AgBr
Band-gap energy: 2.6 eV

AgNbO3
Band-gap energy: 2.8 eV

AgBiI4
Band-gap energy: 1.72 eV

AgBi(PS3)2
Band-gap energy: 1.7 eV

KAl0.33Te1.67O6
Band-gap energy: 2.05 eV

Si2Al4O4N4
Band-gap energy: 5.0 eV